{"formula": "Fe(IO3)3 (P63, powder): Approximate size of the abrupt drop in the indirect band gap (2.1 eV at ambient pressure) at about 24 GPa of quasi-hydrostatic pressure, not uniaxial stress. It occurs at a first-order isostructural transition, after a gradual nonlinear narrowing; a positive value means the gap falls", "source": "measured", "value [eV]": 0.2}
{"formula": "GeO2 (P42/mnm, film): Band-gap bowing parameter b of rutile Ge(1-x)Sn(x)O2, in Eg = (1-x)Eg(GeO2) + x Eg(SnO2) - b x(1-x), so positive b means a gap below the straight line; fitted to films with Sn fraction 0.04 to 1, with the end points fixed at 4.68 eV (bulk GeO2, from earlier work) and 3.81 eV (SnO2)", "source": "measured", "value [eV]": 1.2}
{"formula": "CsF (Fm-3m): Photon energy of the luminescence band of the F centre (a fluorine vacancy holding one electron) in CsF, emitted after excitation in its 1.88 eV absorption band and lattice relaxation", "source": "measured", "value [eV]": 1.43}
{"formula": "SiC (P63mc, 6-layer polytype): lowest indirect exciton gap of the 6H polytype of SiC, with 33% hexagonal stacking", "source": "measured", "value [eV]": 3.023}